The valence and conduction bands of PbTe0.45Se0.35S0.2 are separated by 0.34 eV. Another example is Ag2PbSiS4, with a forbidden gap of around 1.87 eV. The forbidden gap is 2.12 eV in PbHg3Ti4O12, against 0.31 eV in PbTe. Pb3MgNb2O9 is known to have a forbidden gap of approximately 3.41 eV. What is the forbidden gap of PbSb? It has none, as it is a metal. What is the forbidden gap of Ag5Pb2O6? It has none, as it is a metal. Pb4Pt is a metal, with no forbidden gap. UPb3 is a metal, with no forbidden gap. Pb2Pd(SeO3)2Cl2's forbidden gap is 1.96 eV.